SrNi2Ge2 is a metal ($E_g$ = 0 eV). ZnGeN2 ($E_g$ = 3.3 eV) is a wide-gap material. LaRhGe3 is a metal, with no bandgap. CoGeY is a metal ($E_g$ = 0 eV). For GeTa3, the bandgap is zero. For Er(FeGe)2, the bandgap is zero. Ge2SeS has a bandgap of around 1.28 eV. Sr3GeOSe4 possesses a bandgap of 3.52 eV. Mo3Ge is a metallic conductor, and has no bandgap. Ag2GeS3 is a semiconductor. Its bandgap is 1.98 eV.